The valence and conduction bands of ZnSc₂Se₄ are separated by 1.35 eV.

What is the band gap of CuZn? It has none, as it is a metal.

ZnF₂ has a wider band gap (7.0 eV) than Zn0.92Cd0.08Se (2.61 eV).